Band-gap energy
- SnTaS2: 0 eV
- Sr2SnO4: 4.6 eV